Take the band gap of RbAu(IO3)4 to be 2.5 eV.

The band gap in Nb3Se12I amounts to 0.2 eV.

What is the band gap of InI3 (P21/c)? It is around 2.71 eV.

What is the band gap of PbI2? It is 2.32 eV.